Table 8. Gap of some solids
Material	E_g (eV)
HfV2Ga4	0
V3Sb	0
vanadium metal	0
Lu0.5Dy0.5VO4	3.64